Gap
- Re24Sc5: 0 eV
- ScRh2: 0 eV
- NaSc(SeO3)2: 5.5 eV
- lanthanum scandium oxide: 6.0 eV